Re₂Sc
Band gap: 0 eV

MoRe
Band gap: 0 eV

HfRe₂
Band gap: 0 eV

Re₂₄Ti₅
Band gap: 0 eV

ReSi
Band gap: 0 eV

RhTe₂
Band gap: 0 eV

TiRh₃
Band gap: 0 eV

La₂Rh₃Si₅
Band gap: 0 eV

PuRh₂
Band gap: 0 eV

Rh₃La₇
Band gap: 0 eV